Values from experiment

TiCoO3 (R-3, polycrystal): Antiferromagnetic ordering (Néel) temperature of CoTiO3 with 40% of the Co replaced by Ni (38 K with no Ni) | experimental | value 28 K
VO2 (P42/mnm, polycrystal): Critical temperature of the miscibility gap in rutile V1-xTixO2, at 34 mol% Ti, below which the solid solution unmixes spinodally along c into V-rich and Ti-rich layers | experimental | value 830 K